Forbidden gap
- Ag2In2GeSe6: 1.55 eV
- LaMo6Se8: 0 eV
- SnS1.76Se0.24: 1.95 eV
- K2ZnSn2Se6: 1.71 eV
- LaS1.86Se0.14: 2.5 eV
- ZnSc2S2.8Se1.2: 1.83 eV